The band gap of BiMnVO5 is 1.8 eV. BiBr0.5I0.5 is a narrow-gap material whose band gap is 0.1 eV. Bi4O7 exhibits a band gap of around 1.82 eV. The band gap of BiSeBr (1.5 eV) is narrower than that of KBe2BO3F2 (8.43 eV). For RhBe2, the band gap is zero.